LaFS0.25Se0.75 is a semiconductor whose gap is around 2.28 eV. GdSF exhibits a gap of approximately 2.53 eV.